Reported measurements

[measured] TaN (P-6m2): unit cell = a = 2.94 Å, c = 2.88 Å, 10.8 Å³ per atom
[measured] Na0.8La0.8Zr0.2Cl4 (P63/m, 300 K): unit cell = a = 7.58 Å, c = 4.36 Å
[measured] SrFe2S2O (Pmmn, powder, 10 K): unit cell = a = 3.87 Å
[measured] Na3BiO4 (P2/c): unit cell = c = 5.65 Å
[measured] BaCoF4 (Cmc21, 296 K): unit cell = a = 4.22 Å, b = 14.66 Å, c = 5.87 Å, 15.1 Å³ per atom
[measured] Nb2Ge0.2As0.8C (P63/mmc, 293 K): unit cell = a = 3.31 Å, c = 11.94 Å
[measured] C11H2F5N2O (P-1, 205 K): unit cell = 11.2 Å³ per atom
[measured] InCuSeS (I-42d): unit cell = a = 5.65 Å, c = 11.36 Å
[measured] Ta6Si7Ni16 (Fm-3m, powder): unit cell = a = 11.22 Å
[measured] C2H3O (C2, 293 K): unit cell = 8.9 Å³ per atom
[measured] YbCo2Si2 (I4/mmm, powder, 295 K): unit cell = a = 3.85 Å
[measured] Mn3As2 (C2/m, powder, monoclinic, room-temperature stable, 250 K): unit cell = a = 13.17 Å, b = 3.68 Å, c = 8.99 Å
[measured] Ca0.5Na0.5Fe2As2 (I4/mmm, tetragonal ThCr2Si2-type): unit cell = a = 3.83 Å, c = 11.86 Å
[measured] VCo2Si (Fm-3m, polycrystal, 295 K): unit cell = a = 5.65 Å
[measured] C8H9NO (P-1, 153 K): unit cell = a = 6.55 Å, b = 6.92 Å, c = 8.03 Å
[measured] Sr2CaTeO6 (P21/c, ceramic, monoclinic double perovskite, P2_1/n setting): unit cell = a = 5.8 Å, b = 5.84 Å, c = 8.22 Å
[measured] CaTiO3 (Pnma, powder): unit cell = a = 5.44 Å
[measured] PdTe0.6Pb0.4 (P63/mmc): unit cell = a = 4.16 Å, c = 5.69 Å
[measured] Ba6V4S11O5 (Pnma, 293 K): unit cell = a = 23.26 Å, b = 13.85 Å, c = 7.53 Å, 23.3 Å³ per atom
[measured] GaGeTe (R-3m, powder, alpha, trigonal layered, 300 K): unit cell = a = 4.05 Å, c = 34.73 Å
[measured] Sc0.91V0.09N0.83O0.15 (Fm-3m, along c): unit cell = a = 4.5 Å
[measured] Zr0.9Eu0.1O1.95 (P42/nmc, doped, tetragonal): unit cell = a = 3.61 Å, c = 5.19 Å
[measured] DyNi4Ga (P6/mmm, 295 K): unit cell = a = 4.93 Å, c = 4.04 Å
[measured] Cs5ThP3S12 (P21/c, 163 K): unit cell = 30.5 Å³ per atom